The energy gap of NdS is 0 eV, as it is metallic.

The energy gap of RuS2 (1.3 eV) is narrower than that of Ba3ScInO5Cu2S2 (2.41 eV).

For Cu2BaSnSeS3, the energy gap is 1.8 eV.

ThS is a metallic conductor, and has no energy gap.

Cu2MgSn3S8 has a wider energy gap (1.65 eV) than BaTiS3 (0.3 eV).

Going from SrCdSnS4 to NiC2(SN)2, the energy gap rises from 2.05 eV to 2.5 eV.

It takes 2.6 eV to lift an electron across the energy gap of S.